In the laboratory, CaFe(SiO3)2 (C2/c, 293 K) shows an elastic constant C25 of 13 GPa.